Experimental results

Experiments find that C (P63/mmc) has a unit cell of a = 2.52 Å, c = 4.12 Å, 5.66 Å³ per atom.
Experiment gives AuCrS2 (R-3m, powder) a unit cell of a = 3.502 Å, c = 21.531 Å.
Experiment gives C26H22Cl2IrN6 (P-1, 298 K) a unit cell of 11.11 Å³ per atom.
Experiment gives H10SO8 (P-421c) a unit cell of a = 7.484 Å, c = 6.349 Å, 9.36 Å³ per atom.
Experiments find that C6H6B2F2O4 (P-1, 100 K) has a unit cell of a = 4.984 Å, b = 5.257 Å, c = 7.423 Å.
Experiment gives SrSiO3 (C2/c) a unit cell of a = 12.305 Å, b = 7.129 Å, c = 10.861 Å.
Experiments find that Dy4CrGa12 (Im-3m, 295 K) has a unit cell of a = 8.572 Å, 18.53 Å³ per atom.
Experiments find that Al0.96Ga1.04N2 (P63mc) has a unit cell of a = 3.154 Å, c = 5.093 Å.